For InS, the forbidden gap is around 1.9 eV. KCu₃S₂ (Eg = 1.46 eV) is a semiconductor. The accepted value for the forbidden gap of Cu2CdGeS0.8Se3.2 is about 1.45 eV. Pb2.8SBr1.8I1.9 is a semiconductor whose forbidden gap is around 2.29 eV. The accepted value for the forbidden gap of CuInS1.2Se0.8 is 1.16 eV. What is the forbidden gap of SnS0.1Se0.9? It is about 0.86 eV.